InSn is a metal ($E_g$ = 0 eV). The conduction band of Ga0.938In0.062As0.059Sb0.941 lies approximately 0.64 eV above its valence band. Ir₆In₃₂S₂₁ has a 1.48 eV forbidden gap. Indium digermanate's forbidden gap is around 4.43 eV. The valence and conduction bands of Tl0.9In0.9Sn0.1Se2 are separated by 1.66 eV. The accepted value for the forbidden gap of CuCd₂InSe₄ is about 1.05 eV. What is the forbidden gap of indium(III) telluride? It is about 1.0 eV. BaSrInO₃F possesses a forbidden gap of 4.08 eV. The conduction band of LiIn(IO₃)₄ lies 4.27 eV above its valence band. The valence and conduction bands of indium phosphide (InP) are separated by approximately 1.35 eV.